CuGaS2
Bandgap: 2.43 eV

GaAs0.6P0.4
Bandgap: 1.91 eV

Ga1.2In0.8O3
Bandgap: 3.82 eV

GaInO3
Bandgap: 3.3 eV

UGa5Ni
Bandgap: 0 eV

AgGaGe2Se6
Bandgap: 2.15 eV